| Compound | $E_g$ (eV) |
|---|---|
| antimony(III) fluoride (SbF3) | 4.3 |
| cesium fluoride (CsF) | 9.9 |
| CH6BF4N3 | 6.42 |
| FeC2(SN)2 | 3.2 |
| Na(FeSb3)4 | 0 |
| iron ditelluride | 0.92 |